CsAu(IO3)4 is known to have a forbidden gap of approximately 2.6 eV.

Zinc iodate (Zn(IO3)2) has a 3.9 eV forbidden gap.

Pb3.0SBr2.6I1.5 (Eg = 2.33 eV) is a semiconductor.

The valence and conduction bands of Hg3S2I2 are separated by 2.25 eV.

C24H66N6O3Bi3I17 has a wider forbidden gap (1.59 eV) than Cs2Sn2Br3I3 (1.56 eV).